| compound | unit cell, lab-measured |
|---|---|
| C4H3N3 (Pc, 158 K) | a = 5.723 Å, b = 3.696 Å, c = 10.244 Å |
| Cu3SbS4 (I-42m) | a = 5.386 Å, c = 10.753 Å |
| RbFe2As2 (I4/mmm, powder, tetragonal ThCr2Si2 type, 300 K) | a = 3.871 Å, c = 14.464 Å |
| Al2Cu0.8Zn0.2O4 (Fd-3m) | a = 8.088 Å |